CsFe₂As₂
Energy gap: 0 eV

NbSiAs
Energy gap: 0 eV